Reported measurements

| composition | value [atomic volumes], lab-measured |
|---|---|
| Ni (Fm-3m, 6 K): Relaxation volume of one Ni self-interstitial (<100> split dumbbell) in fcc nickel, in atomic volumes (positive: the lattice expands), ±0.2 | 1.8 |